GeS0.39Se0.61
Band gap: 1.33 eV

Cu2CdGeS4
Band gap: 2.05 eV

Bi12GeO20
Band gap: 3.25 eV

GeIrTi
Band gap: 0 eV

GeNb2
Band gap: 0 eV

EuCdGeSe4
Band gap: 2.25 eV

SrCdGeS4
Band gap: 2.6 eV

KLaGeS4
Band gap: 3.4 eV

GeO2 (rutile)
Band gap: 4.68 eV

Ag2PbGeS4
Band gap: 1.68 eV